| Material | $E_g$ (eV) |
|---|---|
| Fe(IO3)3 | 2.1 |
| SnI2 | 2.4 |
| KI | 6.2 |
| Cs3Bi2Br4.44I4.56 | 2.13 |